Take the band gap of LAO (LaAlO3) to be approximately 5.6 eV.

Al2O3 (sapphire) has a 9.0 eV band gap.

The accepted value for the band gap of (Al0.11Ga0.89)2O3 is about 4.88 eV.

For CdAlInS4, Eg = 3.2 eV.